The accepted value for the band gap of Cs3Bi2Br6.75Cl2.25 is around 2.67 eV.

It takes 7.4 eV to lift an electron across the band gap of RbBr.

InBr possesses a band gap of 2.13 eV.

With a band gap of 7.3 eV, CsBr is an insulator.

Consider Cs2SnCl4.25Br1.75, which has a band gap of 3.77 eV.

Consider CrSBr, which has a band gap of 1.5 eV.

Ag6PS5Br and SrIBr have band gaps of 1.95 and 5.7 eV, respectively.

BiI0.3Br0.7 is a narrow-gap material. Its band gap is approximately 0.2 eV.

The band gap in Cs2TiI2Br4 amounts to 1.38 eV.